The band gap of Cd0.9Be0.1Te is about 1.72 eV. The band gap of Be is 0 eV, as it is metallic.